formula, source, value [1e-13 cm/dyn per ion]
"MnTlF3 (Pm-3m): Spin-lattice stress coefficient C11 of Mn2+ in TlMnF3: the single-ion magnetic anisotropy induced per unit of axial stress along a cube axis, per Mn ion (cm/dyn is cm-1 per dyn/cm2), from antiferromagnetic resonance under stress after the magnetic dipolar contribution is taken off. Positive as printed, in the authors' convention", lab-measured, 4.7